LiGa2Ir has no band gap: it is a metal.

Ga0.999Eu0.001N has a wider band gap (3.39 eV) than gallium(III) telluride (Ga2Te3) (1.1 eV).

The accepted value for the band gap of Cu0.65Ga0.615Ge0.375S2 is 2.36 eV.

GaAs0.4P0.6 is known to have a band gap of approximately 2.1 eV.

Vanadium-gallium (V3Ga) is a metallic conductor, and has no band gap.

Cadmium gallate has a 3.5 eV band gap.

Gallium(II) selenide (GaSe) and Li0.1Zn0.9Ge1.1Ga0.9N3 have band gaps of 2.05 and 3.1 eV, respectively.

SrGa2Te4 (E_g = 0.93 eV) is a semiconductor.